| Compound | Eg (eV) |
|---|---|
| Sn2SbS1.8Se0.2I3 | 1.6 |
| Ba1.764H2.529I | 3.1 |